Table 5. Band gap of some solids
Material	$E_g$ (eV)
Pb4SCl6	2.5
RuS1.90	1.25
K2Sn2S5	2.36
Cu2MgSiS4	3.2